Values from experiment

As measured, Al0.419Ga0.581N (P63mc, film, at 1064 nm, in the basal plane) is found to have a refractive index of 2.2.

Be2SiO4 (R-3, powder, at 589 nm, in the basal plane) was studied experimentally, and its refractive index equals 1.7.

Zn(CN)2 (Pn-3m, powder, at 589 nm) was studied experimentally, and its refractive index equals 1.5.

As measured, CuInSe2 (I-42d, at 1378 nm, along c) is found to have a refractive index of 3.

As measured, CaMgAsO4F (C2/c, at 589 nm, greatest principal value) is found to have a refractive index of 1.7.

As measured, CaMoO4 (I41/a, at 589 nm, in the basal plane) is found to have a refractive index of 2.

Ca0.35Sr0.33Ba0.32F2 (Fm-3m, at 1539 nm) was studied experimentally, and its refractive index equals 1.4.

KAlS2O8 (P321, powder, at 589 nm, along c) was studied experimentally, and its refractive index equals 1.5.